| Crystal | Band gap (eV) |
|---|---|
| Ga2Se3 (sphalerite) | 1.98 |
| Sn3Se5S | 1.41 |
| HoMo6Se8 | 0 |
| Cu2BaSnSe3S | 1.55 |
| Ga0.995B0.005Se | 1.96 |
| Cd0.45Mg0.55Se | 2.82 |
| Gd1.05Sc0.95Se3 | 1.2 |
| KHgSbSe3 | 1.85 |
| YSeBO2 | 3.45 |
| Cs5P5Se12 | 2.17 |